The accepted value for the energy gap of InS is 1.9 eV.

Another example is Ho2S3, with an energy gap of approximately 2.58 eV.

With an energy gap of 0.2 eV, Bi2Te1.584S1.416 is a narrow-gap material.

SbSI is characterized by an energy gap of about 1.84 eV.